Some typical values of the gap are 7.3 eV for caesium bromide (CsBr), 3.38 eV for Cs2CdGe3S8, 1.3 eV for cesium platinum iodide and 2.42 eV for CsSnBrCl2.